What is the band gap of V5Al8? It has none, as it is a metal. How wide is the band gap in Si4Al2O2N6? It's around 6.2 eV. For CuAlGeSe4, the band gap is 2.25 eV. Take the band gap of gadolinium aluminium garnet (Gd3Al5O12) to be approximately 5.87 eV.